USb2 (P4/nmm, powder, tetragonal anti-Cu2Sb type, 300 K) was studied experimentally, and its unit cell equals a = 4.29 Å, c = 8.76 Å.

Rb1.48Mg0.74Ti7.26O16 (I4/m, 301 K) was studied experimentally, and its unit cell equals a = 10.201 Å, c = 2.97 Å.

CrCoSi (Pnma, powder) was studied experimentally, and its unit cell equals a = 5.772 Å, b = 3.664 Å, c = 6.775 Å.

As measured, W0.5Os0.5B2 (P63/mmc) is found to have a unit cell of a = 2.913 Å, c = 7.562 Å.